The band gap is 2.0 eV for CuSe₃Br, 2.15 eV for LiVCuO₄, 2.04 eV for Ca₂CuO₂Cl₂, 2.06 eV for La₂CuSbS₅, 0.53 eV for CuFeS₂, 3.17 eV for CuAl0.75Ga0.25O2, 2.43 eV for Sr₂GaO₃CuS, 1.55 eV for EuCu₂SnSe₄, 2.1 eV for Cu₂O and 2.36 eV for Cu0.65Ga0.615Ge0.375S2.